ScCuCa0.03O2 is characterized by a band gap of 3.9 eV.

$E_g$(Ca0.95Mn0.05MoO4) = 3.76 eV.

The accepted value for the band gap of Ca4Bi6O13 is approximately 2.82 eV.

Take the band gap of Ca2Si to be around 0.9 eV.

The conduction band of Ca5Al2Sb6 lies about 0.5 eV above its valence band.

For CaGe3, the band gap is zero.